Reported measurements

| compound | value [GPa], lab-measured |
|---|---|
| MnS2 (Pa-3): Pressure at which pyrite MnS2 begins to transform on compression (lower end of the quoted 12.3-16.8 GPa range; pyrite is the stable form below it) to a phase assigned as marcasite (Pnnm) in 1985-86. Later work reassigned the high-pressure phase as arsenopyrite type (P21/c), a Mn-dimerised distortion of marcasite | 12.3 |